What is the bandgap of NaYbO2? It is around 4.5 eV.

Na2ZnSnS4 is known to have a bandgap of 3.1 eV.

NaAg2 is a metal (E_g = 0 eV).

What is the bandgap of NaMnPO4? It is 5.18 eV.